Band-gap energy
- PbTe0.45Se0.35S0.2: 0.34 eV
- Cu₂BaSnSe₃S: 1.55 eV